Table 8. Band-gap energy of some solids
Material	E_g (eV)
LaNiC2	0
CeNiSi2	0
HfNiSn	0.49
NiTa2	0
Ni3Sn	0
BaY2NiO5	2.3